Experiment gives Li2GeO3 (Cmc21, powder) a static permittivity of 6.36.
Experiments find that LiAl(SiO3)2 (C2/c, along a) has a static permittivity of 7.3.
Experiment gives SnO (P4/nmm, film) a static permittivity of 18.8.
Experiment gives CaZrO3 (Pnma, orthorhombic perovskite) a static permittivity of 30.
Experiment gives SrIn2O4 (Pnma, polycrystal, 96.5% dense) a static permittivity of 12.3.
Experiments find that C2H9N4O4P (Cc, greatest principal value, 293 K) has a static permittivity of 5.79.
Experiments find that KP(HO2)2 (I-42d, in the basal plane, 298 K) has a static permittivity of 44.4.
Experiments find that Ca3TaGa1.5Al1.5Si2O14 (P321, in the basal plane, 296 K) has a static permittivity of 13.72.